Some typical values of the band gap are 1.0 eV for Ag6HgSiSe6, 0 eV for niobium diselenide (NbSe2), 0.11 eV for Pb0.83Sn0.17Se and 2.9 eV for Cs2HgSe2.